It takes about 1.9 eV to lift an electron across the bandgap of AgInS2 (chalcopyrite).

AgLaSiS4 (P21/c) has a 3.33 eV bandgap.

The bandgap of NbAgSe2O7 is 3.12 eV.

The accepted value for the bandgap of AgBr0.75I0.25 is 2.45 eV.